NdPt3Si is a metallic conductor, and has no bandgap. PrSi2 is metallic, so its bandgap is 0 eV. Gd2SiO5's bandgap is 5.95 eV. CaIrSi3 has no bandgap: it is a metal. How wide is the bandgap in Ce3Cl(SiS4)2? It's 2.77 eV. BaMg3SiN4 possesses a bandgap of around 4.0 eV. ZrRuSi has no bandgap: it is a metal. PrAu2Si2 is a metallic conductor, and has no bandgap. GdRh2Si2 has no bandgap: it is a metal. What is the bandgap of W5Si3? It has none, as it is a metal.